MgO (Fm-3m, roughly, by the paper's assignment, on Al-doped samples, for Mg) | measured | positron lifetime in a vacancy 180 ps